For SrEr₂S₄, the energy gap is about 3.54 eV. What is the energy gap of ErV₂BiO₈? It is 2.63 eV.